Li (Im-3m, polycrystal, 303 K): Fractional change in the resistance of polycrystalline Li per unit strain along the current, at fixed cross-section (tensile strain positive, so stretching raises the resistance). Solved from the measured tension and hydrostatic pressure coefficients of the observed resistance near room temperature; it includes the purely geometric part, which is +1 by measurement -> value 1 1 (dR/R per unit strain)